NaSn0.5Mn0.5S2 exhibits a bandgap of 0.7 eV.

Another example is Na2FeH4C5(N2O)3, with a bandgap of around 2.45 eV.